The conduction band of Sr0.95Ti0.95Cu0.05O3 lies 3.27 eV above its valence band. The band gap is 3.74 eV in Cs5Cu3Cl6I2, against 2.12 eV in CuY3GeS7. LaOCuSe's band gap is 2.8 eV.